LaGdCuO4 is a semiconductor. Its bandgap is 1.8 eV.

LaCuGa3 has a bandgap of 0 eV. It is a metal.

What is the bandgap of La5Rh4? It has none, as it is a metal.

La2Mn2Se2O3 (Eg = 1.38 eV) is a semiconductor.

The bandgap of LaB4 is 0 eV, as it is metallic.

La3Se4 has no bandgap: it is a metal.

La3Pt4 is a metal (Eg = 0 eV).

LaIrP is metallic, so its bandgap is 0 eV.

ZnLa2Se4 is known to have a bandgap of 1.86 eV.

It takes 2.2 eV to lift an electron across the bandgap of LaSeF (P4/nmm).